The band gap is 0 eV for SRO, 3.94 eV for Li2SrSiS4, 3.52 eV for Sr3GeOSe4 and 3.9 eV for Li2SrTa2O7.